The conduction band of Sn2SbS1.8Se0.2I3 lies 1.6 eV above its valence band.

It takes about 0.26 eV to lift an electron across the bandgap of Ca(ZnSb)2.

Sr2Sb2Se3O2 and Cs3Sb0.26Bi1.74Cl9 have bandgaps of 1.72 and 2.95 eV, respectively.

EuZn2Sb2 has a bandgap of around 0.45 eV.

The bandgap of Bi3SbO7 is 2.71 eV.

The bandgap of Cs3Bi0.4Sb1.6Br9 is 2.47 eV.

Going from MgTi(NiSb)2 to CsSbS6, the bandgap rises from 0.22 eV to 2.25 eV.

La3Sb4Au3 has a 0.15 eV bandgap.